CuSeO3 possesses a forbidden gap of 3.9 eV. E_g(InGaZn9O12) = 3.02 eV. The forbidden gap in ZnMn2O4 amounts to around 1.7 eV. BaBi2Nb2O9 is characterized by a forbidden gap of 3.3 eV.